Experimental results

BP (F-43m, 295 K) by measurement -> thermal conductivity of the isotopically enriched crystal 540 W/(m K)